Reported measurements

- MoSe2 (P63/mmc, film, 1 layer): Slope of the B-exciton energy (the spin-orbit-split transition above the optical gap) of monolayer MoSe2 with in-plane biaxial strain, tensile positive, per 1% of substrate deformation. Measured in compression from 0 to about -1.2%, where the exciton moves up in energy; the purely thermal shift is subtracted. Uncertainty 4 meV/%: value (experimental) -66 meV/%
- InSe (R3m, nanostructure, 5 layers): Decrease of the band-edge photoluminescence energy of 5-layer gamma-InSe per 1% in-plane uniaxial tensile strain (positive value = gap narrows under tension; fastest rate among several flakes, strain up to 1.15%). The in-plane direction of the strain is not stated: value (experimental) 99 meV/%
- InSe (R3m, nanostructure, 9 nm): Decrease of the band-gap photoluminescence energy of a 9 nm thick gamma-InSe flake per 1% in-plane uniaxial tensile strain (positive value = gap narrows under tension; strain up to 1.06%, in-plane direction not stated): value (experimental) 132 meV/%
- InSe (R3m, nanostructure, 5 layers): Decrease of the band-gap photoluminescence energy of a 5-layer (about 4 nm) gamma-InSe flake per 1% in-plane uniaxial tensile strain (positive value = gap narrows under tension; strain up to 1.06%, in-plane direction not stated): value (experimental) 153 meV/%
- InSe (R3m): Decrease of the band-gap photoluminescence energy of bulk-like gamma-InSe per 1% in-plane uniaxial tensile strain (positive value = gap narrows under tension; 1.25 eV unstrained to 1.11 eV at 1.15%). The in-plane direction of the strain is not stated: value (experimental) 118 meV/%
- InSe (R3m, gamma, layered, 300 K): magnitude of redshift of transition A (gap) per 1% uniaxial tensile strain: value (experimental) 118 meV/%